Reported measurements

[lab-measured] C19H24CoN10S2 (P-1, 296 K): unit cell = 10.86 Å³ per atom